composition & method & unit cell \\
\hline
SrCo1.6Ni0.4As2 (I4/mmm) & experiment & a = 4.005 Å, c = 11.482 Å \\